Table 7. Band gap of some solids
Material	$E_g$ (eV)
Zn2TiO4	3.44
Cd0.9432Zn0.0568Te	1.55
Cu2ZnSiTe4	1.47
ZnAs2	0.92